composition & method & refractive index \\
\hline
MnO (Fm-3m, at 589 nm) & experiment & 2.17 \\
SiPbO3 (P2/c, at 589 nm, greatest principal value) & experiment & 1.968 \\
NaCl (Fm-3m, at 1768 nm, 293 K) & experiment & 1.5274 \\
NH4CdCl3 (Pnma, powder, at 589 nm, greatest principal value) & experiment & 1.748 \\
BeAlSiO5H (P21/c, at 589 nm, greatest principal value) & experiment & 1.672 \\
CH4 (Fm-3m, film, at 670 nm, 30 K) & experiment & 1.333 \\
Al0.593Ga0.407N (P63mc, film, at 1064 nm, in the basal plane) & experiment & 2.157 \\
CsGaTiO4 (Pbcm, at 589 nm, least principal value) & experiment & 1.75 \\
CsSbF6 (R-3, powder, at 589 nm, in the basal plane) & experiment & 1.4 \\
ZnAl2O4 (Fd-3m, powder, at 589 nm) & experiment & 1.775 \\
KAg(CN)2 (P-31c, powder, at 589 nm, in the basal plane) & experiment & 1.492 \\
Mg0.035Zr0.035Al0.93N (P63mc, at 400 nm, wurtzite, in the basal plane, 300 K) & experiment & 2.24 \\